{"formula": "Cd (P63/mmc, polycrystal, 273 K): relative decrease of a wire's resistivity per atmosphere of hydrostatic pressure (positive means that it falls), at low pressure and 0 °C, corrected for the change of dimensions", "source": "measured", "value [× 10⁻⁶ per atm]": 10}
{"formula": "Pd (Fm-3m, polycrystal): relative change of a wire's resistivity per atmosphere of hydrostatic pressure (negative means that it falls), at low pressure and near room temperature, corrected for the change of dimensions", "source": "measured", "value [× 10⁻⁶ per atm]": -2.46}